With a band gap of about 0.25 eV, Bi2TeSe2 is a narrow-gap material.

HgIn2Te4 is a semiconductor. Its band gap is approximately 0.86 eV.